Ba₂ScSbO₆ is known to have a gap of 4.2 eV. The gap of sodium tantalate (4.0 eV) is narrower than that of Ga₄B₂O₉ (4.46 eV). The valence and conduction bands of Li₂SrTa₂O₇ are separated by about 3.9 eV.